Laboratory data

## SrAl2Si2O8 (P-3, powder)
Lab-measured results
unit cell: c = 7.56 Å

## KInP2S7 (C2)
Lab-measured results
unit cell: 24.74 Å³ per atom

## Co2As2O7 (P-1, 295 K)
Lab-measured results
unit cell: 11.81 Å³ per atom

## LaTiNbBi2O9 (Pbam)
Lab-measured results
unit cell: a = 5.442 Å, b = 25.004 Å, c = 5.434 Å, 13.20 Å³ per atom